The bandgap is 1.08 eV for Ba₂YGaTe₅, 0 eV for barium (Ba), 3.2 eV for barium copper sulfide fluoride (BaCuSF) and 3.35 eV for Ba0.4Sr0.6Nb2O6.